The band gap of Zn2InGaO5 is 3.23 eV. The band gap in barium aluminum oxide (BaAl2O4) amounts to 5.8 eV.